Experimental results

Measurements on Rb2SnCl6 (Fm-3m, powder, at 589 nm) yield a refractive index of 1.665.

By experiment, one obtains for CdP2 (P43212, at 632.8 nm, along c, 293 K) a refractive index of 3.281.

Measurements on Tl3AsS4 (Pnma, at 10600 nm, middle principal value) yield a refractive index of 2.541.

By experiment, one obtains for In2O3 (Ia-3, film, at 632.8 nm, cubic) a refractive index of 2.03.

Measurements on Na0.976Mn0.987Fe0.032Al0.004Ti0.001Mg0.001Si1.987O6 (C2/c, at 589 nm, middle principal value) yield a refractive index of 1.85.

By experiment, one obtains for RbF (Fm-3m, at 589.3 nm) a refractive index of 1.398.

By experiment, one obtains for KClO3 (P21/m, powder, at 589 nm, greatest principal value) a refractive index of 1.524.

By experiment, one obtains for TeO2 (P41212, at 532 nm, alpha-TeO2 tetragonal, in the basal plane) a refractive index of 2.3001.

Measurements on Cd0.48Mn0.52Te (F-43m, 300 K) yield a refractive index of 2.48.

By experiment, one obtains for Rb2NiS2O14H12 (P21/c, powder, at 589 nm, middle principal value) a refractive index of 1.496.

By experiment, one obtains for Cu2H3ClO3 (P21/m, at 589 nm, middle principal value) a refractive index of 1.8.

Measurements on Tl3AsS4 (Pnma, at 1553 nm, least principal value) yield a refractive index of 2.566.

By experiment, one obtains for LiNiPO4 (Pnma, at 632.8 nm, least principal value) a refractive index of 1.698.

By experiment, one obtains for Al0.657Ga0.343N (P63mc, at 750 nm, in the basal plane) a refractive index of 2.16.

By experiment, one obtains for CdS (P63mc, at 671 nm, along c) a refractive index of 2.45.

Measurements on CdSb (Pbca, along b) yield a refractive index of 4.46.